NiPtSi
Band-gap energy: 0 eV

NdPt3Si
Band-gap energy: 0 eV